What is the band gap of C₂₆H₁₆? It is approximately 1.4 eV.

Ta₄AlC₃ is metallic, so its band gap is 0 eV.

V₈C₇ is a metal, with no band gap.

For V₂AsC, the band gap is zero.

CaC₆ is a metal (E_g = 0 eV).

Chrome carbide (Cr₃C₂) is a metal, with no band gap.